| Compound | Gap (eV) |
|---|---|
| KAgCdS2 | 1.92 |
| K2Cu2ThS4 | 2.17 |
| KI | 6.2 |
| KZrCuS3 | 1.4 |